Rh3Y is metallic, so its gap is 0 eV.

CeRh2 is a metallic conductor, and has no gap.

For LaRh3B, the gap is zero.

NpRh3 is a metallic conductor, and has no gap.